What is the energy gap of Pd1.5Te2? It has none, as it is a metal. CoTeO₄ has a wider energy gap (2.42 eV) than PbGd₂Te₄ (0.46 eV). The accepted value for the energy gap of Zn0.88Mn0.12Te is around 2.32 eV. $E_g$(Rb₂Te) = 3.3 eV. ZnSe0.5Te0.5 is a semiconductor whose energy gap is 2.3 eV.